Values from experiment

composition & method & value [K] \\
\hline
FeBr2 (P-3m1): Exchange constant J2/kB between second-neighbour Fe spins within a layer, from a fit of measured spin waves with three in-layer neighbour shells; effective S = 1, energy per pair -J(SxSx + SySy + SzSz/0.78), so negative favours antiparallel spins & experiment & -0.1 \\
InTe (P63/mmc, polycrystal): Superconducting transition temperature (zero resistance, ambient pressure) of stoichiometric InTe in the rocksalt (Fm-3m) structure, which is a metal with no band gap in its normal state & experiment & 3.53 \\
Lu(FeO2)2 (R-3m): Neel temperature (approximate) for long-range order of the Fe spins along c: each Fe-O bilayer is ferrimagnetic (up-up-down), and the bilayers' net moments stack antiferromagnetically in zero field, or parallel in a field along c & experiment & 240 \\
Sn (Fd-3m, powder): Temperature at which white (beta) tin diffraction peaks become distinct on heating grey (alpha) tin alloyed with a nominal 0.5 wt% Cu (0.93 at%; the share dissolved in the lattice was not measured). The beta phase starts to grow at 303 K, and both temperatures are the same as in pure tin, so Cu caused no shift. It is a heating transformation, not the equilibrium temperature & experiment & 307 \\
RbCdF3 (Pm-3m): Temperature of the highest of five successive structural phase transitions in RbCdF3 with half of the Rb replaced by K (Rb0.5K0.5CdF3); the others lie at 258, 250, 232 and 222 K, and the M- and R-point soft phonons condense together & experiment & 268 \\
ZrO2 (P21/c, polycrystal): Start temperature on cooling (Ms) of the tetragonal-to-monoclinic martensitic transformation in ZrO2 with 2% of Zr replaced by Gd (2 mol% GdO1.5); it falls as Gd is added & experiment & 1003 \\
LaGaO3 (R-3c, powder): Approximate temperature of the orthorhombic (Pbnm) to rhombohedral (R-3c) transition with 10% of La replaced by Gd (bracketed between 773 and 823 K), raised from 420 K in pure LaGaO3 & experiment & 800 \\
BaTiO3 (Amm2): Transition temperature between orthorhombic and rhombohedral ferroelectric order (lower limit of the orthorhombic phase) in BaTiO3 with Fe on the Ti site. This is the temperature itself, not a shift; one value is reported for both 0.075 and 0.3 at% Fe crystals, with no undoped value given & experiment & 198 \\
FeGe (P6/mmm): Néel temperature of hexagonal FeGe: on cooling, the paramagnet orders as a collinear A-type antiferromagnet, with Fe spins along c, parallel within each kagome plane and alternating in sign from one plane to the next & experiment & 410.3 \\
MnCoSi (Pnma, polycrystal): Ferromagnetic Curie temperature of orthorhombic MnCoSi1-xGex with 85% of the Si replaced by Ge (x = 0.85) & experiment & 352 \\
LiCrO2 (R-3m, powder): Néel temperature of the antiferromagnetic ordering of the Cr spins, from the divergence of the Cr3+ paramagnetic resonance linewidth & experiment & 62 \\
Cr2CuS4 (Fd-3m, polycrystal): Ferromagnetic Curie temperature of undoped CuCr2S4, the reference for a series with Zn replacing Cu & experiment & 420 \\
Na (Im-3m): Temperature below which bcc Na partly transforms martensitically on cooling at 1 atm to a stacking-faulted close-packed phase (assigned to hcp by Barrett; later work finds hcp mixed with 9R or longer polytypes) & experiment & 36 \\
Sr(CoAs)2 (I4/mmm): Néel temperature of the helical antiferromagnetic order induced by replacing 6% of Co with Ni (undoped SrCo2As2 does not order) & experiment & 20.8 \\
Cr2CdS4 (Fd-3m, powder): Ferrimagnetic ordering (Curie) temperature of spinel CdCr2S4 with 80% of the Cd replaced by Fe (Cd0.2Fe0.8Cr2S4) & experiment & 162 \\
NaNbO3 (R3c, powder): Temperature of the transition of NaNbO3 from orthorhombic Cmcm to tetragonal P4/mbm on heating, where the antiphase (antiferrodistortive) octahedral tilt order vanishes; approximate & experiment & 865 \\
TiAu (Pm-3m): Martensite start temperature Ms of equiatomic TiAu: the CsCl-type (B2) phase begins to transform to the orthorhombic Pmma (B19) phase on cooling & experiment & 880 \\
Cr (Im-3m): Néel temperature (incommensurate spin-density-wave antiferromagnetic order) of pure bulk Cr, the undoped reference for Cr-Co alloys & experiment & 311 \\
Mn2Ga2S5 (P-3m1): Curie-Weiss temperature from the in-plane susceptibility above 150 K (negative means net antiferromagnetic exchange between the Mn spins) & experiment & -260 \\
TiAu (Pm-3m): Martensite finish temperature Mf of equiatomic TiAu: the transformation from the CsCl-type (B2) phase to the orthorhombic Pmma (B19) phase is complete on cooling & experiment & 863 \\
Y2Mo2O7 (Fd-3m, powder): Spin-glass freezing temperature of the Mo moments (no long-range order) with all of the Y replaced by Lu, in the isostructural end member Lu2Mo2O7; lower than the about 22 K quoted for unsubstituted Y2Mo2O7 & experiment & 16 \\
CrSBr (Pmmn): Néel temperature of bulk CrSBr, below which (0 0 1/2) magnetic Bragg peaks appear. The order is A-type antiferromagnetic: Cr spins parallel within each van der Waals layer (two Cr planes) and reversed from one layer to the next along c & experiment & 132.3 \\
MnCo2Si (Fm-3m, polycrystal): Ferromagnetic Curie temperature with 2.5% of the Co replaced by Ir (Co1.95Ir0.05MnSi), against 1008 K undoped & experiment & 987 \\
MnPt3 (Pm-3m, polycrystal): Spin-glass-like freezing temperature (susceptibility cusp) of L1_2 Mn0.5Cu0.5Pt3: with half of the Mn in MnPt3 replaced by Cu, the alloy freezes as a spin glass instead of ordering ferromagnetically & experiment & 35 \\